Experimental results

Researchers measured V6O11 (P-1) and found that its unit cell is b = 6.998 Å.
Researchers measured BaCuN (C2/c) and found that its unit cell is a = 14.462 Å, b = 5.57 Å, c = 9.478 Å.
Researchers measured LuMn6Ge6 (P6/mmm, powder, 300 K) and found that its unit cell is a = 5.215 Å, c = 8.14 Å.
Researchers measured CoMo2S4 (Cc) and found that its unit cell is 15.81 Å³ per atom.
Researchers measured CsNa2BO3 (Pmmn) and found that its unit cell is a = 6.263 Å, b = 5.797 Å, c = 5.601 Å.
Researchers measured YCo3B2 (P6/mmm) and found that its unit cell is a = 5.032 Å, c = 3.025 Å.
Researchers measured GaSe (P-6m2, powder, hexagonal epsilon-GaSe) and found that its unit cell is a = 3.743 Å, c = 15.916 Å.
Researchers measured C11H7 (P-1, 293 K) and found that its unit cell is 9.68 Å³ per atom.
When ThMo2O8 (P-3) is measured, the unit cell is a = 17.593 Å, c = 6.238 Å, 16.89 Å³ per atom.
Researchers measured K2HgI4 (P31c) and found that its unit cell is a = 11.67 Å, c = 7.48 Å, 63.02 Å³ per atom.
When Ba3VO4.8 (I4/mcm) is measured, the unit cell is a = 7.29 Å, c = 11.78 Å.
When SiO2 (Cc) is measured, the unit cell is 14.65 Å³ per atom.
When Ti2.56Al1.42Si0.02 (P63/mmc) is measured, the unit cell is c = 4.628 Å.
When LiFePO4 (Pnma, 293 K) is measured, the unit cell is a = 10.324 Å, b = 6.006 Å, c = 4.69 Å, 10.39 Å³ per atom.
Researchers measured InBr2 (Pnna) and found that its unit cell is a = 7.976 Å, b = 10.366 Å, c = 10.388 Å.
Researchers measured ScN0.87O0.10 (Fm-3m, film, in the basal plane) and found that its unit cell is a = 4.487 Å.
Researchers measured C11H12FIN4O3 (P1, 293 K) and found that its unit cell is 10.30 Å³ per atom.
When Gd3Ni2 (C2/m, 293 K) is measured, the unit cell is a = 13.445 Å, b = 3.727 Å, c = 9.646 Å.
When ErMnNi4 (F-43m, polycrystal) is measured, the unit cell is a = 6.96 Å.
When Ti0.885Cr0.112O0.0018 (Im-3m, 295 K) is measured, the unit cell is a = 3.22 Å.
When Na2MgCrF7 (Imma, powder) is measured, the unit cell is a = 7.15 Å, b = 10.2 Å, c = 7.39 Å.
Researchers measured YAlNi4 (P6/mmm) and found that its unit cell is a = 4.94 Å, c = 4.036 Å.
Researchers measured Rb3Pr3P4S16 (P-1) and found that its unit cell is 26.72 Å³ per atom.
Researchers measured K2ZnBr4 (P21, 144 K) and found that its unit cell is 32.63 Å³ per atom.
When CuC2N4H8Cl2 (C2/c, 298 K) is measured, the unit cell is 11.66 Å³ per atom.
When C5H7O3N (C2, 163 K) is measured, the unit cell is 9.14 Å³ per atom.
When PbS (Fm-3m, powder, face-centred cubic rock salt (galena)) is measured, the unit cell is a = 5.936 Å.
When LuS (Fm-3m) is measured, the unit cell is a = 5.356 Å, 19.21 Å³ per atom.
Researchers measured ZnCu2H4S2O8 (P21/c, 293 K) and found that its unit cell is 10.44 Å³ per atom.
When Mo3Si (Pm-3n) is measured, the unit cell is a = 4.89 Å.
Researchers measured Sn3PO4F3 (R3, 295 K) and found that its unit cell is a = 11.854 Å, c = 4.627 Å.
Researchers measured CrFe3(CoO4)2 (Fd-3m) and found that its unit cell is a = 8.363 Å.